What is the energy gap of KSc(SeO3)2? It is approximately 5.4 eV. Going from ScPdSb to ScCuCa0.05O2, the energy gap rises from 0.23 eV to 3.93 eV. What is the energy gap of Gd3Sc2Ga3O12? It is approximately 6.4 eV. Eg(Ba2ScSbO6) = 4.2 eV. Eg(Sr3Sc2Ag2Se2O5) = 2.4 eV.